Laboratory data

[experimental] VO2 (P42/mnm): Approximate rate at which the drop in magnetic susceptibility on cooling from paramagnetic rutile to the monoclinic M2 phase shrinks as Ti replaces V in V1-xTixO2 (x up to 0.187); positive means a smaller drop with more Ti: value = 0.2 1e-4 emu/mol per 1% Ti